composition, source, unit cell
Bi2SeO2 (I4/mmm), experimental, "a = 3.891 Å, c = 12.21 Å"
Nb3SnS6 (P6322), experimental, "a = 5.778 Å, c = 14.394 Å"
"BiOBr (P4/nmm, powder)", experimental, c = 8.117 Å
Cs3V2O2F7 (P63/mmc), experimental, "a = 6.335 Å, c = 14.871 Å"
"U(BO3)2 (C2, 296 K)", experimental, "a = 10.461 Å, b = 4.186 Å, c = 5.625 Å"
"GeSe (Pnma, orthorhombic black-phosphorus-like, Pnma setting)", experimental, "a = 10.82 Å, c = 4.403 Å"
Sr5B3BrO9 (C2221), experimental, "a = 10.002 Å, b = 14.197 Å, c = 7.458 Å, 14.71 Å³ per atom"
"AlCuCCl4O (P-1, 298 K)", experimental, 24.41 Å³ per atom
CdP2 (I4122), experimental, "a = 7.683 Å, c = 4.46 Å"
"Sb0.7Bi0.3SI (Pnma, 300 K)", experimental, "a = 8.527 Å, b = 4.115 Å, c = 10.204 Å"
"AlVMoO7 (Pnma, 293 K)", experimental, "a = 12.736 Å, b = 5.379 Å, c = 8.166 Å, 13.99 Å³ per atom"
"Bi0.86Sb0.14 (R-3m, 130 K)", experimental, "a = 4.522 Å, c = 11.795 Å"
"DySn1.1Ge0.9 (Cmcm, 295 K)", experimental, "a = 4.25 Å, b = 16.23 Å, c = 4.05 Å"
ZrFe2 (Fd-3m), experimental, a = 7.06 Å
HgN3 (P21/c), experimental, a = 3.579 Å
ZrGeTe (P4/nmm), experimental, "a = 3.83 Å, c = 8.6 Å"
"H2Ti6O13 (C2/m, powder, 295 K)", experimental, "a = 14.67 Å, b = 3.745 Å, c = 9.259 Å"
"LaFe4P12 (Im-3, 300 K)", experimental, a = 7.834 Å
"C5H5ON3 (P21/c, 10 K)", experimental, 9.71 Å³ per atom
CsUVO6 (P21/c), experimental, 17.31 Å³ per atom
"Ba2NiOsO6 (Fm-3m, powder, 4 K)", experimental, a = 8.03 Å
V2O5 (Pmn21), experimental, "a = 11.48 Å, b = 4.36 Å, c = 3.55 Å, 12.69 Å³ per atom"
LaRhAsO (P4/nmm), experimental, a = 4.123 Å
"Cr0.95Mo0.05Si2 (P6222, 96% dense)", experimental, "a = 4.441 Å, c = 6.371 Å"